The band gap of Sr2InO3CuS is about 2.29 eV. The band gap in TaCuS3 amounts to approximately 1.24 eV. $E_g$(CsCuTeS3) = 2.15 eV. $E_g$(MgCu2O3) = 1.0 eV.